Ar (Fm-3m, by optical transmission) was studied experimentally, and its exciton binding equals 2.06 eV.
InAs (F-43m, by magnetoabsorption) was studied experimentally, and its exciton binding equals 0.001 eV.
InCuS2 (I-42d, at 4.2 K, by photoluminescence, on a single crystal) was studied experimentally, and its exciton binding equals 0.0197 eV.
C (Fd-3m) was studied experimentally, and its exciton binding equals 0.08 eV.
GaCuS2 (I-42d, given as a minimum) was studied experimentally, and its exciton binding equals 0.029 eV.